Laboratory data

## SrCuSi4O10 (P4/ncc)
Experimental results
unit cell: a = 7.371 Å, c = 15.59 Å, 13.23 Å³ per atom

## Cs2U2W2O13 (P21/c, 293 K)
Experimental results
unit cell: 18.59 Å³ per atom

## BHO2 (P21/c, 295 K)
Experimental results
unit cell: b = 8.842 Å

## GdMnO3 (Pnma, orthorhombic perovskite, Pnma setting)
Experimental results
unit cell: b = 7.431 Å